Another example is Sr2MnGe2O7, with a forbidden gap of 3.5 eV. The forbidden gap of MnHg is 0 eV, as it is metallic. ErMn6Sn6 is a metallic conductor, and has no forbidden gap. With a forbidden gap of around 0.68 eV, EuMn2P2 is a semiconductor.